The band gap of Y3Ni is 0 eV, as it is metallic. The band gap of YbNi2 is 0 eV, as it is metallic. The band gap of LaNiSi is 0 eV, as it is metallic. For nickel cobalt sulfide (NiCo2S4), the band gap is zero. Ni3Ga has no band gap: it is a metal. NiSc2 is a metal, with no band gap.